Band gap
- NbPS: 0 eV
- ZnS0.7O0.3: 3.1 eV
- GeS0.79Se0.21: 1.49 eV
- K2Au4CdS4: 2.79 eV